Cs2SnI0.43Cl5.57
Band gap: 3.32 eV

BaNbO(IO3)5
Band gap: 3.64 eV

TlPb2Br3I2
Band gap: 2.53 eV

CsSnIBr2
Band gap: 1.65 eV